Band gap
- Li2TeS3: 1.95 eV
- LiInO2: 4.0 eV
- LiF: 13.7 eV
- Li2SrSnS4: 3.1 eV
- LiInTe2: 1.5 eV
- Li2In2GeS6: 3.45 eV